Reported measurements

[experimental] Sm2Si2.5Al0.5O3.5N3.5 (P-421m): unit cell = a = 7.726 Å, c = 5.028 Å
[experimental] PrSi2Mo2C (P4/mmm, 295 K): unit cell = a = 4.214 Å, c = 5.409 Å, 16.01 Å³ per atom